Reported measurements

formula & method & value [A] \\
\hline
ZnTe (F-43m, powder): Hexagonal lattice constant a of the cinnabar (P3121) phase formed from zinc-blende ZnTe, measured at 10.2 GPa: 4.054(2) A (absolute value under pressure) & experiment & 4.054 \\
Fe3P (I-4, powder, 300 K): Lattice constant c under a hydrostatic pressure of 7.4 GPa (not uniaxial stress) at 300 K, down from 4.463 A at ambient pressure & experiment & 4.394 \\
BaO2 (I4/mmm, powder, 290 K): Average O-O bond length of the dioxygen anions at 290 K, with 22.4% of Ba replaced by K (the bond shortens as K is added) & experiment & 1.467 \\
U3Si (Pm-3m): Lattice constant a of cubic U3Si (Pm-3m, 4-atom cell), the high-temperature form found above about 780 °C, before its change to tetragonal I4/mcm on cooling & experiment & 4.346 \\